CsZnYSe3
Band gap: 2.41 eV

Ba3SnSb2Se8
Band gap: 0.97 eV

BaGa2SiSe6
Band gap: 2.88 eV

LuMo6Se8
Band gap: 0 eV